Values from experiment

- Ba0.4Sr0.6MnO3 (P63/mmc, 4-layer polytype, 300 K): unit cell (experimental) a = 5.537 Å, c = 9.149 Å
- C7Cl6 (P-1, 294 K): unit cell (experimental) 19.32 Å³ per atom
- Ho11Ni4In9 (Cmmm, powder, 300 K): unit cell (experimental) a = 14.29 Å, b = 21.476 Å, c = 3.602 Å
- C6H9N4O (P-1, 123 K): unit cell (experimental) 9.44 Å³ per atom
- YbAl8Co2 (Pbam): unit cell (experimental) a = 12.383 Å, b = 14.4 Å, c = 3.961 Å, 16.05 Å³ per atom
- Fe3AgH6S2O14 (R-3m, 183 K): unit cell (experimental) a = 7.33 Å, c = 16.497 Å, 9.84 Å³ per atom
- Ni0.289Fe2.708O4 (Fd-3m, 295 K): unit cell (experimental) a = 8.383 Å
- MgAu (Pm-3m): unit cell (experimental) a = 3.27 Å, 17.48 Å³ per atom